When NaH2CSCl3O4 (P21/c, 291 K) is measured, the unit cell is 16.0 Å³ per atom.
When LiYbF4 (I41/a, nanostructure) is measured, the unit cell is a = 5.13 Å, c = 10.58 Å.